La₃AsS₅Br₂
Band gap: 2.83 eV

CsBaAsS₄
Band gap: 2.91 eV

RbZn₄As₃
Band gap: 0.58 eV

silver arsenate (Ag₃AsO₄)
Band gap: 1.55 eV

BaPd₂As₂
Band gap: 0 eV

RhAsS
Band gap: 1.2 eV

diarsenic trisulfide
Band gap: 2.5 eV

zinc diarsenide
Band gap: 0.92 eV

PrOs₄As₁₂
Band gap: 0 eV

lithium zinc arsenide (LiZnAs)
Band gap: 1.51 eV